La5Cu6.33O4S7 is a semiconductor whose band gap is approximately 2.0 eV. Ca2MgSi2O7 (E_g = 7.0 eV) is an insulator.